Some typical values of the band gap are 5.4 eV for Zn2SiO4, 4.68 eV for Zn2GeO4, 1.64 eV for ZnCd4Te5, 5.56 eV for BaZnBO3F, 2.16 eV for Zn0.1Cd0.9Te0.1S0.9 and 2.78 eV for Zn0.24Ga0.76N0.76O0.24.